With a forbidden gap of about 3.22 eV, cobalt tantalate is a wide-gap material. The forbidden gap of EuCo₂Si₂ is 0 eV, as it is metallic.